For BaZnBO₃F, Eg = 5.56 eV.

Ba₃Lu₄O₉ has a 5.64 eV bandgap.

BaHgSnSe₄ exhibits a bandgap of approximately 1.98 eV.

BaC₆ is a metal (Eg = 0 eV).